compound	unit cell (measured)
K6CdO4 (P63mc)	c = 6.655 Å
Cr3Te4 (C2/m, ceramic, monoclinic NiAs-derived, ordered Cr vacancies, 300 K)	a = 13.985 Å, b = 3.934 Å, c = 6.866 Å
Ca2B2O5 (P212121)	a = 3.556 Å, b = 6.352 Å, c = 19.253 Å, 12.08 Å³ per atom
Ag2NiScF7 (Imma, powder)	a = 7.463 Å, b = 10.54 Å, c = 7.771 Å
Zr(FeGe)6 (P6/mmm, powder)	a = 5.065 Å, c = 8.057 Å
W2B (I4/mcm)	a = 5.564 Å, c = 4.74 Å
C5H5NICl (P21/c, 110 K)	13.73 Å³ per atom
La2CuSi3 (P6/mmm)	a = 4.084 Å, c = 4.395 Å
Ba2Zn(BO3)2 (Pca21)	c = 10.128 Å
Li2BeF4 (R-3)	a = 13.29 Å, c = 8.91 Å, 10.82 Å³ per atom
Mg0.956Al0.044B2 (P6/mmm)	a = 3.082 Å, c = 3.494 Å
Zr0.9417Y0.0583O1.971 (P42/nmc)	c = 5.174 Å
Al2O3 (R-3c)	a = 4.759 Å, c = 12.996 Å, 8.50 Å³ per atom
BaH2O2 (P21/c, 50 K)	12.36 Å³ per atom
UP2H10CO11 (Pnma, 100 K)	a = 7.401 Å, b = 9.712 Å, c = 14.587 Å, 10.48 Å³ per atom
USeO (P4/nmm)	a = 3.901 Å, c = 6.978 Å, 17.70 Å³ per atom